$E_g$(NdGaO₃) = 3.8 eV. Nb₅Ga₃ is metallic, so its bandgap is 0 eV. Ga(IO₃)₃ ($E_g$ = 3.94 eV) is a wide-gap material. KGaSnS₄ possesses a bandgap of approximately 2.1 eV. The bandgap of V₃Ga is 0 eV, as it is metallic. For Ga0.4In1.6Se3, the bandgap is approximately 2.04 eV.